It takes 7.42 eV to lift an electron across the band gap of CsB3O5.

The band gap of LuB2Ru3 is 0 eV, as it is metallic.